The valence and conduction bands of Si₂Al₄O₄N₄ are separated by 5.0 eV.

The valence and conduction bands of Hf₃N₄ are separated by around 1.8 eV.